The band gap of RuSi0.5Ge0.5 (0.2 eV) is narrower than that of Li₂EuGeS₄ (2.54 eV). It takes around 1.9 eV to lift an electron across the band gap of SrCdGeSe₄. The accepted value for the band gap of Cu2GeS1.8Se1.2 is approximately 1.43 eV.